GeS0.39Se0.61 is a semiconductor. Its band gap is approximately 1.33 eV. The band gap in RuS1.92 amounts to 1.29 eV.